The band gap of Tl2SiS3 is 2.6 eV. For TlS2, the band gap is approximately 1.4 eV. Tl2Ge2Se5 is characterized by a band gap of approximately 2.0 eV. The band gap in TlTaS3 amounts to 0.78 eV. Tl0.8In0.8Sn0.2Se2 is a semiconductor. Its band gap is 1.79 eV. TlNi2Se2 has a band gap of 0 eV. It is a metal.